hafnium digermanide
Band-gap energy: 0 eV

KHfCuSe3
Band-gap energy: 1.3 eV